{"formula": "Ce2Rh2Ga (C2/c, monoclinic Pr2Co2Al-type, C2/c setting, 300 K)", "source": "experimental", "unit cell": "a = 10.09 Å, b = 5.604 Å, c = 7.815 Å"}
{"formula": "Rb2TiGe3O9 (P-3c1)", "source": "experimental", "unit cell": "a = 12.19 Å, c = 10.14 Å, 14.50 Å³ per atom"}